TaON (P21/c) has a 2.4 eV gap.

How wide is the gap in Sr2SiS4? It's 4.35 eV.

SrZnSnS4 has a gap of approximately 2.83 eV.

SrNb2O6 ($E_g$ = 4.18 eV) is a wide-gap material.